Measured properties

| compound | unit cell, measured |
|---|---|
| Al0.640Fe0.946Si0.414 (Pm-3m) | a = 2.84 Å |
| Li1.15Ni0.375Ti0.375Mo0.1O2 (Fm-3m, powder, cation-disordered rocksalt) | a = 4.144 Å |
| Ge0.217NbSe2 (P63/mmc) | a = 3.456 Å, c = 12.966 Å |
| H4C3NO (Pna21) | a = 8.006 Å, b = 12.714 Å, c = 6.686 Å, 9.45 Å³ per atom |
| Mn2P (P321) | a = 6.082 Å, c = 3.457 Å, 12.30 Å³ per atom |
| C8H9BrF3NO (P1, 200 K) | 10.84 Å³ per atom |
| C7H4Se (P21/c, 298 K) | 12.07 Å³ per atom |
| La0.7Sr0.25Na0.05Mn0.7Ti0.3O3 (R-3c, ceramic, rhombohedral perovskite, hexagonal setting) | a = 5.536 Å, c = 13.438 Å |
| PuRh3C0.7 (Pm-3m) | a = 4.092 Å |
| BaGaBO3F2 (P63/m) | a = 4.907 Å, c = 9.62 Å |
| NaScSe2 (R-3m) | a = 3.919 Å |
| Na3SbSe4 (I-43m, powder) | a = 7.48 Å |
| Bi2Te1.8199S1.1192I0.02 (R-3m) | c = 29.649 Å |
| InAs (P63mc, nanostructure) | a = 4.274 Å, c = 7.025 Å |
| ZnO (P63mc, film) | c = 5.2 Å |
| ErPS4 (I41/acd) | a = 10.611 Å, c = 18.947 Å, 22.22 Å³ per atom |